U2RhIn8 is a metal (Eg = 0 eV). The conduction band of InI3 (P21/c) lies approximately 2.71 eV above its valence band.